Ba3Sc2Ag2Se2O5 (E_g = 2.58 eV) is a semiconductor.

Cu6Si6O18 (E_g = 3.52 eV) is a wide-gap material.

Another example is nickel(II) oxide (NiO), with a band gap of 3.85 eV.

Ca2InSbO6's band gap is 4.5 eV.

Disodium hexatitanate (Na2Ti6O13) is a wide-gap material with a band gap of 3.5 eV.

ZnS0.7O0.3 is a wide-gap material with a band gap of approximately 3.1 eV.

Ca0.98Mg0.02TiO3 possesses a band gap of 3.44 eV.

The band gap in silver(I) chromate (Ag2CrO4) amounts to 1.8 eV.

For Zn0.4Mg0.6WO4, the band gap is approximately 4.76 eV.

The valence and conduction bands of K3Li2Nb5O15 are separated by 3.2 eV.